CsTaWO₆
Bandgap: 3.5 eV

CsPb2Cl3.57Br1.43
Bandgap: 4.1 eV

Cs3Sb0.96Bi1.04Cl9
Bandgap: 2.83 eV

Cs₂ZnSn₃Se₈
Bandgap: 2.12 eV

CsBa₂Nb₃O₁₀
Bandgap: 3.25 eV

CsPbBr1.8Cl1.2
Bandgap: 2.53 eV

Cs₂HgSn₃Se₈
Bandgap: 1.96 eV

CaCsFe₄As₄
Bandgap: 0 eV

CsInSn₂S₆
Bandgap: 2.47 eV

Cs₂TiAg₂S₄
Bandgap: 2.44 eV